Laboratory data

[measured] TaInO4 (P2/c, powder): unit cell = b = 5.78 Å
[measured] NaGa4 (I4/mmm): unit cell = a = 4.23 Å, c = 11.26 Å
[measured] ZnP2H16C5Cl2O9 (P-1, 120 K): unit cell = 10.3 Å³ per atom
[measured] HoH3O3 (P63/m): unit cell = a = 6.27 Å, c = 3.55 Å, 8.6 Å³ per atom
[measured] C18H20N2NiO4 (P-1, 100 K): unit cell = 8.9 Å³ per atom
[measured] Li3BP2O8 (P-1, 293 K): unit cell = 10.0 Å³ per atom
[measured] C22H12S2 (P1, 93 K): unit cell = a = 6.19 Å, b = 7.53 Å, c = 16.2 Å
[measured] C7H6ClFN2S (P-1, 100 K): unit cell = 11.7 Å³ per atom
[measured] CaIrO3 (Cmcm): unit cell = a = 3.14 Å, b = 9.88 Å, c = 7.3 Å, 11.3 Å³ per atom
[measured] CdI2 (P3m1): unit cell = a = 4.24 Å, c = 61.52 Å, 35.5 Å³ per atom
[measured] VAs2Pb2O9 (P21/c, 293 K): unit cell = 13.4 Å³ per atom
[measured] KDyS2 (R-3m, 294 K): unit cell = a = 4.03 Å, c = 21.89 Å, 25.7 Å³ per atom